MgSiO3 possesses a bandgap of approximately 8.8 eV.

Cs2MgSn3Se8 (E_g = 1.92 eV) is a semiconductor.

The bandgap of Mg is 0 eV, as it is metallic.

Mg2Ge0.8Si0.2 is characterized by a bandgap of around 0.71 eV.

Ca2MgSi2O7 has a bandgap of 7.0 eV.

Cs2MgGe3Se8's bandgap is 2.04 eV.